Y2Ir2O7 is a narrow-gap material with an energy gap of 0.4 eV. The energy gap of Ca3Ir4Sn13 is 0 eV, as it is metallic. Ir2Sc is a metal, with no energy gap. Ge7Ir3 has no energy gap: it is a metal.